Band gap
- Bi2Te1.6S1.4: 0.2 eV
- Ba2YInTe5: 1.36 eV